MnHg
Gap: 0 eV

EuMn₂P₂
Gap: 0.68 eV

MnB
Gap: 0 eV

LaMnPO
Gap: 1.0 eV

NaSn0.5Mn0.5S2
Gap: 0.7 eV

MnGa₂Se₄
Gap: 2.5 eV

ErMnO₃
Gap: 1.6 eV

Mn₂CoGa
Gap: 0 eV

Mn₂As₄H₃₂S₁₆N₈
Gap: 2.31 eV

MnAs
Gap: 0 eV